CeInPt4 is metallic, so its gap is 0 eV. It takes 1.55 eV to lift an electron across the gap of Ag2In2GeSe6. Going from InSb to InAs0.76P0.24, the gap rises from 0.17 eV to 0.61 eV.